The band gap of Rb2AgPS4 is approximately 2.6 eV.

CuBS2's band gap is 3.61 eV.

Ni3Bi2S2 has no band gap: it is a metal.

For CsAgTeS3, $E_g$ = 2.4 eV.